The band gap of Cs₂TiBr₂I₄ is about 1.04 eV.

Scandium bromide (ScBr₃) (E_g = 3.5 eV) is a wide-gap material.

E_g(lithium bromide) = 7.6 eV.

E_g(cadmium(II) bromide (CdBr₂)) = 4.5 eV.

Another example is Cs2SnI3.18Br2.82, with a band gap of around 1.52 eV.

Consider rubidium germanium bromide (RbGeBr₃), which has a band gap of about 2.74 eV.

For KPb₂Br₅, E_g = 4.12 eV.

Nickel bromide exhibits a band gap of around 3.5 eV.

Cs1.96K0.04AgBiBr6 has a band gap of 1.75 eV.

Bismuth selenobromide is known to have a band gap of 1.5 eV.